UBe13
Forbidden gap: 0 eV

Cd0.99Be0.01Te
Forbidden gap: 1.53 eV

BeTe
Forbidden gap: 2.8 eV

NbBe12
Forbidden gap: 0 eV

Be22W
Forbidden gap: 0 eV

NpBe13
Forbidden gap: 0 eV

Be22Tc
Forbidden gap: 0 eV

MoBe12
Forbidden gap: 0 eV

BeO
Forbidden gap: 10.6 eV

Nb2Be17
Forbidden gap: 0 eV